Laboratory data

In the laboratory, CaC2 (C2/c, 83 K) shows a unit cell of a = 6.6 Å, b = 4.19 Å, c = 7.31 Å.
According to lab measurements, Na3HTe (Pm-3m, powder, cubic antiperovskite, 300 K) has a unit cell of a = 4.763 Å.
In the laboratory, LiVSi2O6 (C2/c) shows a unit cell of 10.33 Å³ per atom.
In the laboratory, Co0.6Ni0.4Zr2 (I4/mcm, 303 K) shows a unit cell of a = 6.415 Å, c = 5.384 Å.